The valence and conduction bands of BaGa₂SnSe₆ are separated by 1.95 eV.

BaTi(PO₄)₂ has a 3.8 eV band gap.

BaBiSe₃ is known to have a band gap of around 0.9 eV.

Ba0.6Sr0.4TiO3 has a 3.1 eV band gap.

The band gap of Ba1.25Sr0.75ZnWO6 is around 3.34 eV.

The band gap of BaSn₂S₅ is 2.35 eV.